Take the bandgap of MoSe2 to be 1.1 eV. CsLiMoO4 is a wide-gap material. Its bandgap is approximately 4.2 eV.